Gd₂FeSbO₇
Gap: 2.15 eV

CsTe₂O₆
Gap: 1.36 eV